Some typical values of the band gap are 2.17 eV for potassium hexabromotellurate (K2TeBr6) and 2.12 eV for CsZnLaTe3.